Some typical values of the band-gap energy are 1.4 eV for CuTeI, 0.7 eV for Sm2Te3, 0.63 eV for SmTe, 0.2 eV for Bi2Te1.6S1.4, 2.2 eV for Cs2TeBr6 and 1.4 eV for CdSe0.4Te0.6.